| Compound | Band gap (eV) |
|---|---|
| Mg2Ge0.4Si0.6 | 0.75 |
| Ho(FeGe)2 | 0 |